## K2AgF4 (Cmce)
Measured results
Curie temperature: 26 K

## AlGdNi (P-62m, of the Gd moments, on an unmilled sample, for Gd)
Measured results
Curie temperature: 57 K

## GdTiGe (I4/mmm, by magnetic measurements, on a polycrystal)
Measured results
Curie temperature: 376 K

## Er2Rh3Si (R-3m, roughly, by magnetic susceptibility, on a polycrystal)
Measured results
Curie temperature: 18 K

## AlAuNd (Pnma, roughly, by magnetic and transport measurements)
Measured results
Curie temperature: 10 K

## Yb2Ti2O7 (Fd-3m, by heat capacity, on a powder)
Measured results
Curie temperature: 0.27 K

## GdCo3B2 (P6/mmm, of the Gd moments, by ac susceptibility, on a polycrystal, for Gd)
Measured results
Curie temperature: 56 K

## Fe3Sn2 (R-3m, by inelastic neutron scattering, on a polycrystal)
Measured results
Curie temperature: 662 K

## K2CuF4 (Cmce)
Measured results
Curie temperature: 6.2 K

## Mn2CoAl (F-43m, on a polycrystal)
Measured results
Curie temperature: 720 K

## PrCrGe3 (P63/mmc, of the Cr moments, from specific heat and magnetisation, on a polycrystal, for Cr)
Measured results
Curie temperature: 95 K

## Ca2FeOsO6 (P21/c)
Measured results
Curie temperature: 320 K

## Y2V2O7 (Fd-3m, on a bulk sample)
Measured results
Curie temperature: 68 K

## GeNdSc (I4/mmm, by neutron diffraction, susceptibility and magnetometry, on a powder)
Measured results
Curie temperature: 194 K

## Cu2P2U (P-3m1, of the U moments, for U)
Measured results
Curie temperature: 216 K

## Co2VGa (Fm-3m, roughly, by differential scanning calorimetry, on a polycrystal)
Measured results
Curie temperature: 350 K